| Crystal | $E_g$ (eV) |
|---|---|
| Cu2Ga2.4ZnS5.6 | 2.3 |
| Zn2NBr | 3.28 |
| ZnSc2S2.8Se1.2 | 1.83 |
| Zn3Pb3TeV2O14 | 3.68 |